Experimental results

| composition | refractive index, measured |
|---|---|
| NaHgCl3O2H4 (Pnma, powder, at 589 nm, greatest principal value) | 1.68 |
| LiInS2 (Pna21, at 532 nm, least principal value, 293 K) | 2.2413 |